Values from experiment

## Ni0.5Pt0.5 (Fm-3m, for Ni)
Experimental results
ordered moment: 0.28 μB

## NdMn6Ge6 (P6/mmm, for Nd, 30 K)
Experimental results
ordered moment: 3.1 μB

## DyAsRuO (Pmmn, give or take 0.1, at 1.5 K, by neutron diffraction, on a polycrystal, for Dy)
Experimental results
ordered moment: 7.6 μB

## U2In8Rh (P4/mmm, for U)
Experimental results
ordered moment: 1.7 μB

## FePSe3 (R-3, at 1.5 K, by neutron diffraction, on a powder, for Fe)
Experimental results
ordered moment: 4.2 μB

## LaFeAsO0.955F0.045 (Cmme, doped, orthorhombic low-temperature phase, for Fe, 2 K)
Experimental results
ordered moment: 0.32 μB

## Co20Al3B6 (Fm-3m, for Co)
Experimental results
ordered moment: 0.6 μB

## Pr3Fe3Sb7 (P63/m, powder, for Pr, 7 K)
Experimental results
ordered moment: 2.1 μB